Another example is K₂ZnTe₂, with a band gap of 3.0 eV. With a band gap of 2.26 eV, zinc telluride is a semiconductor.